Laboratory data

By experiment, one obtains for PbF2 (Pnma, by NMR, for Pb) an NMR shielding span of 470 ppm.